Y0.667Cu3Ti4O12 has a bandgap of approximately 1.8 eV.

Going from Ag₃CuS₂ to CuTaN₂, the bandgap rises from 1.05 eV to 1.5 eV.

How wide is the bandgap in Cu1.10Ga1.09Ge0.91S4? It's 2.49 eV.